As0.7P0.3 is characterized by a band gap of 0.28 eV. Ga0.2In0.8P is characterized by a band gap of approximately 1.54 eV. The band gap of Ga1.04In0.96P2 is around 1.9 eV. UFe₄P₁₂'s band gap is about 0.05 eV. Rb₂CdP₂Se₆'s band gap is 2.58 eV. Ca₂CdP₂ is known to have a band gap of 1.98 eV.